Measured properties

In the laboratory, FePS3 (C2/m, powder, monoclinic layered) shows a unit cell of a = 5.939 Å, b = 10.296 Å, c = 6.716 Å.
According to lab measurements, K2ZrO3 (Pnma) has a unit cell of a = 5.93 Å, b = 10.48 Å, c = 7.03 Å, 18.20 Å³ per atom.